compound	value (lab-measured) [meV]
ZnSe (F-43m, film): Binding energy, above the valence band top, of the shallow acceptor formed by dilute P in ZnSe, assigned to P on the Se site (not P on the Zn site)	85
NiO (Fm-3m, 78 K): Antiferromagnetic exchange constant J2 between next-nearest Ni neighbours (180° Ni-O-Ni path), fitted to spin waves at 78 K; energy J Si·Sj per pair with S = 1, positive favouring antiparallel spins	19.01
BaSi2 (Pnma, film): Height of the acceptor level above the valence band edge in indium-doped p-type BaSi2 (positive means inside the gap)	86
(NH4)2SO4 (Pna21, Pna21 to Pnam transition, 223 K): T*DeltaS of the Pna21 to Pnam transition, per formula unit	40
SiC (R3m, 15-layer polytype, 77 K): Ionisation energy of the boron acceptor on cubic-like sites of 15R-SiC, measured upward from the valence-band top (positive = inside the gap), at dilute doping. This is the deep boron level seen in luminescence, not the shallow boron level, and the measurement does not establish whether B replaces Si or C	700
Mn(BiTe2)2 (R-3m, film, 5 layers, 8 K): Band gap at the Dirac point of a five-septuple-layer MnBi2Te4 film in its magnetically ordered state at 8 K, from a massive-Dirac (hyperbolic) fit of the bands (uncertainty 15 meV)	84
Si (Cmcm, polycrystal): Fundamental (direct) band gap of silicon in the Ia-3 (BC8, Si-III) structure, from far-infrared absorption (absolute value, uncertainty 3 meV; diamond-cubic silicon has 1.1 eV)	30
Si (Fd-3m, film, 292 K): Apparent (electrical, not optical) band-gap narrowing of Si doped with about 1e20 cm-3 P (0.2 at%), relative to lightly doped Si, at room temperature; positive means a smaller gap. It is the rigid shrinkage that would account for the measured equilibrium hole concentration, and is approximate	90
ZnTe (F-43m): Binding (ionisation) energy of the hole on the shallow As acceptor in ZnTe, i.e. the depth of the acceptor level above the valence-band maximum (positive = inside the gap), at dilute doping	73.5
WS2 (P63/mmc, film, 1 layer): Depth of the lower of the two empty in-gap levels of a single neutral S vacancy in monolayer WS2, below the conduction band minimum (positive = below the CBM; ±5 meV; measured gap of the sheet 2.5 eV)	774
ZnSe (F-43m): Ionisation energy of the shallow donor formed by dilute In on the Zn site in ZnSe: depth of its level below the conduction-band minimum (positive = below the band edge)	29
CuI (F-43m, film): Approximate acceptor binding energy of Se substituting for I in CuI: the level lies about 300 meV above the valence band maximum	300
WS2 (P63/mmc, film, 1 layer): Spin-orbit splitting between the two empty in-gap levels of a single neutral S vacancy in monolayer WS2 (upper level minus lower level; ±4 meV)	252
InSe (P63/mmc): Depth below the conduction band edge of the electron level attributed to Cl in chlorine-doped n-type InSe (positive means deeper in the gap)	310
InAgS2 (I-42d): Depth below the conduction band minimum (positive = inside the gap) of the donor level linked to the sulfur vacancy in chalcopyrite AgInS2. It is one of three levels found by luminescence (donor 70 meV, acceptor 70 meV, donor or acceptor 100 meV), at least two of which the authors attribute to the S vacancy	70
Bi2S3 (Pnma, film, 5 nm): Narrowing of the direct optical band gap of a Bi2S3 sheet as its thickness increases from about 2.5 nm (gap 2.3 eV) to about 5 nm; approximate, positive means the thicker sheet has the smaller gap	50